Take the energy gap of Zn5CdSe6 to be 2.43 eV. The energy gap in copper zinc tin selenide amounts to 1.0 eV. The conduction band of Ba2As1.25Bi0.75Se5 lies 1.37 eV above its valence band. Consider Ba2GaSe4, which has an energy gap of 1.63 eV. The conduction band of Eu3Ag2Ge2Se8 lies approximately 2.0 eV above its valence band. La2SnSe5 is characterized by an energy gap of 1.65 eV. Going from Bi2TeSe2 to LaSbSe2O, the energy gap rises from 0.25 eV to 1.0 eV. Another example is AgInSnSe4, with an energy gap of around 0.94 eV. With an energy gap of around 1.21 eV, Cu2.05Mn0.98Sn0.99Se4 is a semiconductor.